Cd2P3Cl
Bandgap: 1.87 eV

NiPSe3
Bandgap: 1.2 eV